Some typical values of the gap are 1.65 eV for SnS1.4Se0.6, 0 eV for PtSn, 1.17 eV for cadmium tin phosphide, 2.71 eV for Na2ZnSn2S6, 2.07 eV for Na3CuSnSe4 and 2.1 eV for KGaSnS4.